With a band gap of approximately 0.38 eV, Gd4Ti(SeO)4 is a narrow-gap material.

It takes 1.66 eV to lift an electron across the band gap of HfS1.36Se0.64.

The conduction band of CuCd2InSe4 lies 1.05 eV above its valence band.

The accepted value for the band gap of LiCu3TiSe4 is about 1.86 eV.

E_g(HgEuGeSe4) = 1.97 eV.

LiGaGe2Se6 is known to have a band gap of 2.64 eV.

AgPbBiSe3 is characterized by a band gap of 0.48 eV.

It takes 2.61 eV to lift an electron across the band gap of Cu1.1Al0.9Se1.9.

E_g(BaCdGeSe4) = 1.77 eV.

How wide is the band gap in germanium diselenide? It's 2.5 eV.